compound & method & unit cell \\
\hline
Li3AlB2O6 (P-1) & experiment & 9.58 Å³ per atom \\
K2Mn3V2CO11 (P63/m, 293 K) & experiment & a = 5.201 Å, c = 22.407 Å, 13.81 Å³ per atom \\
ScVTe2O8 (P21/c, 298 K) & experiment & 13.98 Å³ per atom \\
AgO (P21/c) & experiment & 13.33 Å³ per atom \\